Laboratory data

composition, source, value [K/GPa^2]
"Cu (Fm-3m): Coefficient of P squared in a quadratic fit of copper's melting temperature against pressure P, from ambient pressure to 16 GPa (negative means the melting curve flattens as pressure rises)", measured, -0.61